Measured properties

## TlGeS2 (Pnma)
Lab-measured results
unit cell: a = 8.82 Å, b = 6.63 Å, c = 13.98 Å, 25.6 Å³ per atom